The conduction band of CASN lies 4.91 eV above its valence band.

What is the energy gap of AlFe? It has none, as it is a metal.